Reported measurements

PbF2 (Pnma, for the motion of a vacancy, for F) by measurement -> migration barrier 0.36 eV